{"formula": "TaTiAlO6 (P42/mnm)", "source": "experimental", "unit cell": "a = 4.579 Å"}
{"formula": "Mg2SiO4 (Pnma)", "source": "experimental", "unit cell": "a = 10.192 Å, b = 5.978 Å, c = 4.752 Å, 10.34 Å³ per atom"}
{"formula": "C8H8BrNO2 (P21, 296 K)", "source": "experimental", "unit cell": "10.97 Å³ per atom"}
{"formula": "CuH3C5I4N (P-1, 223 K)", "source": "experimental", "unit cell": "20.22 Å³ per atom"}
{"formula": "TmFe4Si2 (P42/mnm, powder)", "source": "experimental", "unit cell": "a = 7.123 Å"}
{"formula": "CeTe3 (Cmcm)", "source": "experimental", "unit cell": "b = 26.02 Å"}
{"formula": "AgInSe2 (I-42d)", "source": "experimental", "unit cell": "a = 6.09 Å, c = 11.69 Å"}
{"formula": "Nb2Se3 (P21/m, monoclinic, Mo2S3 type, 300 K)", "source": "experimental", "unit cell": "b = 3.435 Å, c = 9.237 Å"}